For CuAl0.5Ga0.5O2, Eg = 2.84 eV.

For PbO (tetragonal), Eg = 1.9 eV.